The valence and conduction bands of Cd2GeO4 are separated by about 3.15 eV. HoNbO4 possesses an energy gap of approximately 4.93 eV. The conduction band of Sr2NiTeO6 lies 3.71 eV above its valence band. Consider Gd2Sn2O7, which has an energy gap of around 4.9 eV.